Band gap
- CrB: 0 eV
- Cr₃Rh: 0 eV
- HgCr₂Se₄: 0.84 eV
- CsSnCl1.5Br1.5: 2.26 eV
- Cs₂Sn₂S₆: 2.44 eV
- Cs₅Cu₃Cl₆I₂: 3.74 eV
- Cs₃Bi₂I₆Cl₃: 2.07 eV
- Cs₂SnS₁₄: 2.44 eV
- Cs₂AgBr₂I: 3.53 eV
- Cs₂SnI₂Cl₂: 2.62 eV